Experimental results

[experimental] Ba2CoO2Cu2S2 (I4/mmm, powder, 298 K): unit cell = a = 4.064 Å, c = 18.887 Å
[experimental] Hf0.952Zr0.048Si2 (Cmcm): unit cell = a = 3.674 Å, b = 14.56 Å
[experimental] YbNi2Ge2 (I4/mmm, tetragonal ThCr2Si2-type): unit cell = a = 4.001 Å, c = 9.733 Å
[experimental] Ni0.981Fe0.016Co0.004S (R3m): unit cell = a = 9.607 Å, c = 3.143 Å
[experimental] C7H4BrNO (P21, 100 K): unit cell = 11.71 Å³ per atom
[experimental] Pb2CrO5 (C2/m): unit cell = a = 14.001 Å, b = 5.675 Å, c = 7.137 Å
[experimental] LaAu (Pnma, 295 K): unit cell = b = 4.824 Å
[experimental] TlCdZrF7 (Cmcm): unit cell = c = 8.424 Å
[experimental] Hg5Ga2Se8 (F-43m, powder): unit cell = a = 11.688 Å
[experimental] VHfF6 (Fm-3m): unit cell = a = 8.042 Å
[experimental] Co0.75Ni0.25Cr2O4 (Fd-3m, cubic spinel, 300 K): unit cell = a = 8.331 Å
[experimental] RbAlF4 (P4/mbm): unit cell = a = 5.138 Å, c = 6.291 Å, 13.84 Å³ per atom
[experimental] NiSn2Au (P-3m1): unit cell = a = 4.124 Å, c = 5.292 Å
[experimental] Li13P4Br3N10 (Fm-3m, 298 K): unit cell = a = 14.11 Å, 11.70 Å³ per atom
[experimental] Li4BH10N3 (I213, 293 K): unit cell = a = 10.679 Å, 8.46 Å³ per atom
[experimental] Fe4N (Pm-3m, powder): unit cell = a = 3.79 Å
[experimental] Li9N0.883S3.117 (Pm-3m, 293 K): unit cell = a = 5.516 Å
[experimental] Nd0.3Gd0.7AlO3 (Pnma, 295 K): unit cell = c = 5.275 Å
[experimental] Ca3UO6 (P21): unit cell = 14.16 Å³ per atom
[experimental] C9H6BrO (P21, 120 K): unit cell = 10.96 Å³ per atom
[experimental] Ca4Sb2O (I4/mmm): unit cell = a = 4.677 Å, c = 16.342 Å, 25.53 Å³ per atom
[experimental] Na2B2Se7 (C2/c): unit cell = c = 11.863 Å
[experimental] US2O9 (P-1): unit cell = a = 6.478 Å, b = 6.842 Å, c = 8.001 Å
[experimental] YCrB4 (Pbam): unit cell = a = 5.972 Å, b = 11.46 Å, c = 3.461 Å, 9.87 Å³ per atom
[experimental] Na3Ir3O8 (P4132, B-site ordered spinel, hyper-kagome): unit cell = a = 8.986 Å
[experimental] Nb0.8Ta0.2S2 (R3m, 3-layer polytype): unit cell = a = 3.334 Å, c = 17.9 Å
[experimental] CsAu3S2 (P-3m1): unit cell = a = 6.192 Å, c = 5.08 Å, 28.11 Å³ per atom
[experimental] Na3NpO4 (Fmmm, powder, 295 K): unit cell = c = 13.352 Å
[experimental] Al4C3 (R-3m, powder): unit cell = a = 3.338 Å, c = 25.002 Å
[experimental] Mn5Si3 (P63/mcm): unit cell = a = 6.91 Å, c = 4.814 Å, 12.44 Å³ per atom
[experimental] Lu2NiSn6 (Cmmm): unit cell = a = 4.301 Å, b = 22.278 Å, c = 4.366 Å, 23.24 Å³ per atom
[experimental] MgGaAu (P-62m, 296 K): unit cell = a = 7.368 Å, c = 3.374 Å, 17.62 Å³ per atom